Measurements on Sr2Fe2O5 (Ima2) yield a highest zone-centre phonon of 660 cm⁻¹.
Measurements on CoH3(CN)6 (P-31m) yield a highest zone-centre phonon of 2207 cm⁻¹.
Measurements on CaMoO4 (I41/a) yield a highest zone-centre phonon of 877 cm⁻¹.
By experiment, one obtains for C10Mn2O10 (C2/c, powder, 295 K) a highest zone-centre phonon of 2115 cm⁻¹.